Table 9. Band gap of some solids
Material	E_g (eV)
CsVO₃	3.1
Sr₃V₂O₈	3.75
V₂GeN	0
TlV₆S₈	0
V₃Re	0
V₆C₅	0